LaRh2As2 (P4/nmm, tetragonal CaBe2Ge2-type) was studied experimentally, and its unit cell equals a = 4.31 Å, c = 9.88 Å.
TbMgCo4 (F-43m, powder, 295 K) was studied experimentally, and its unit cell equals a = 7.08 Å.
CeFe2Al10 (Cmcm, orthorhombic Cmcm) was studied experimentally, and its unit cell equals a = 9.01 Å, b = 10.24 Å.
CoNi3 (Fm-3m) was studied experimentally, and its unit cell equals a = 3.53 Å.
As measured, Sc0.93V0.07N0.87O0.10 (Fm-3m, film, in the basal plane) is found to have a unit cell of a = 4.47 Å.
GdBi (Fm-3m) was studied experimentally, and its unit cell equals a = 6.29 Å.
As measured, Ni1.2Rh0.8P (P-62m) is found to have a unit cell of a = 6 Å, c = 3.46 Å.
BaSm2CoO5 (Immm) was studied experimentally, and its unit cell equals a = 3.79 Å.
Ti0.51Mg0.49N (Fm-3m, film) was studied experimentally, and its unit cell equals a = 4.26 Å.
YbNi5 (P6/mmm) was studied experimentally, and its unit cell equals a = 4.84 Å, c = 3.96 Å, 13.4 Å³ per atom.
As measured, Pb9Cl2O8F16 (R-3, 150 K) is found to have a unit cell of a = 7.36 Å, c = 37.73 Å, 16.8 Å³ per atom.
As measured, LiMn4O8 (P213, 293 K) is found to have a unit cell of a = 8.15 Å, 10.4 Å³ per atom.
CaAl2Si2H4O10 (Cmcm, 295 K) was studied experimentally, and its unit cell equals a = 5.85 Å, b = 8.79 Å, c = 13.13 Å, 8.9 Å³ per atom.
As measured, TlHg3As2Cl3 (Pbcm) is found to have a unit cell of a = 6.29 Å, b = 12.34 Å, c = 12.25 Å, 26.4 Å³ per atom.
As measured, EuHSO5 (P21/c, 293 K) is found to have a unit cell of 11.1 Å³ per atom.
As measured, TaFe1.8V0.2 (P63/mmc) is found to have a unit cell of a = 4.85 Å, c = 7.91 Å.
As measured, LaCuTeO (P4/nmm) is found to have a unit cell of a = 4.18 Å, c = 9.34 Å.
As measured, BaPbO3 (Imma, ceramic, orthorhombic distorted perovskite, Ibmm setting, 300 K) is found to have a unit cell of a = 6.02 Å, b = 6.06 Å, c = 8.5 Å.
ScSnAu (F-43m) was studied experimentally, and its unit cell equals a = 6.42 Å, 22.0 Å³ per atom.
Cu4Si2NiS7 (C2, powder) was studied experimentally, and its unit cell equals a = 11.54 Å, b = 5.32 Å, c = 8.16 Å.
As measured, Ba0.75Sr0.25TiO3 (P4mm) is found to have a unit cell of a = 3.98 Å, c = 3.99 Å.
As measured, La1.6Y0.4MgTi0.998Mn0.002O6 (P21/c) is found to have a unit cell of a = 5.52 Å, b = 5.57 Å.
Cs2Mn3C12O18 (P6/mmm, 293 K) was studied experimentally, and its unit cell equals a = 7.84 Å, c = 6.99 Å, 10.6 Å³ per atom.
As measured, Li4H5Rh (Cmcm) is found to have a unit cell of a = 3.88 Å, b = 9.02 Å, c = 8.89 Å, 7.8 Å³ per atom.
BaAl4S7 (Pmn21, 293 K) was studied experimentally, and its unit cell equals a = 14.81 Å, b = 6.22 Å, c = 5.89 Å, 22.6 Å³ per atom.
As measured, Al2Ru (Fddd) is found to have a unit cell of a = 4.71 Å.
As measured, BaSnF4 (P4/nmm, powder, 298 K) is found to have a unit cell of c = 11.28 Å.
C5H6O4 (P-1, 295 K) was studied experimentally, and its unit cell equals 9.9 Å³ per atom.
BaCdP4O12 (P21/c) was studied experimentally, and its unit cell equals 13.8 Å³ per atom.
PNO (I-42d, 293 K) was studied experimentally, and its unit cell equals a = 4.61 Å, c = 7 Å.
Ti5.064Si2.464Al0.472 (P63/mcm) was studied experimentally, and its unit cell equals a = 7.5 Å, c = 5.17 Å.
Rb2Ni3S4 (Fmmm, powder) was studied experimentally, and its unit cell equals a = 9.93 Å, b = 13.65 Å, c = 5.88 Å.